Experimental results

SnS (Pnma, in the basal plane) by measurement -> hole mass 0.2 m_e
Bi2O2Se (I4/mmm, transverse) by measurement -> hole mass 0.3 m_e
WS1.4Se0.6 (P63/mmc, monolayer, hexagonal monolayer) by measurement -> hole mass 0.5 m_e
Ca(ZnSb)2 (P-3m1, powder, 300 K) by measurement -> hole mass 0.58 m_e
HgCr2Se4 (Fd-3m, heavy holes, 20 K) by measurement -> hole mass 2.9 m_e
GaAs (F-43m, light holes) by measurement -> hole mass 0.082 m_e